The band gap is 0 eV for Ni2B, 0 eV for MoB, 0 eV for B2OsSc, 2.34 eV for BaBiBS4, 0 eV for Ca3B6Rh8 and 3.3 eV for B6P.